Values from experiment

Cr2CoO4 (Fd-3m, film, 40 nm): Low-temperature out-of-plane net magnetization (0.01 T, after cooling in 1 T) of a partly relaxed CoCr2O4 film under about 1.5% compressive biaxial strain in the (001) plane (in-plane a = 8.210 A against 8.333 A in bulk); larger than the 0.08 muB per formula unit of unstrained single crystals by measurement -> value 0.18 muB per formula unit